Reported measurements

When Sr2IrO4 (I41/acd, for the antiferromagnetic component of a canted order, at 90 K, by resonant magnetic x-ray scattering, on a single crystal) is measured, the direction of the moments is along a.

Researchers measured TbRhIn5 (P4/mmm, at 20 K, by resonant x-ray magnetic diffraction, on a single crystal) and found that its direction of the moments is along c.

Researchers measured EuMg2Sb2 (P-3m1, below 8 K, by magnetic susceptibility, on a single crystal) and found that its direction of the moments is in the basal plane.

Researchers measured Ba2FeReO6 (Fm-3m, the short axis of a slight tetragonal distortion, at 299 K, by x-ray diffraction in a field, on a polycrystal) and found that its direction of the moments is along [001].